| Material | Band gap (eV) |
|---|---|
| LiRh | 0 |
| B4NdRh4 | 0 |
| RhSn2 | 0 |
| NaRhO2 | 1.8 |